SnZrSe3 and zirconium oxide have energy gaps of 1.07 and 5.8 eV, respectively.